ScCuCa0.03O2 is a wide-gap material whose energy gap is around 3.9 eV.

LaCu₅ has an energy gap of 0 eV. It is a metal.

The conduction band of Cu2GeS1.8Se1.2 lies 1.43 eV above its valence band.

NaCu₂O₂'s energy gap is 2.25 eV.

For Cu₃Pt, the energy gap is zero.

Au₃Cu has an energy gap of 0 eV. It is a metal.